What is the band gap of KV3Sb5? It has none, as it is a metal. V3Ni is a metal (E_g = 0 eV). Cu3V2O8 has a 2.0 eV band gap. RhV3 is a metallic conductor, and has no band gap. VS4 has a 1.0 eV band gap. NaVO3 is a wide-gap material. Its band gap is 3.1 eV.